Zn₂In₂S₅ is characterized by an energy gap of around 2.62 eV.

TlSbP₂S₆ has a 2.34 eV energy gap.